The band gap of Ce2Zn17 is 0 eV, as it is metallic.

Zn0.76Ga0.24N0.24O0.76 has a band gap of 2.83 eV.

Zinc oxide's band gap is 3.35 eV.

The band gap of K2Zn3Se4 is 3.0 eV.

Zinc metavanadate (ZnV2O6) is a semiconductor whose band gap is 2.09 eV.

The band gap in Zn2PN3 amounts to 3.7 eV.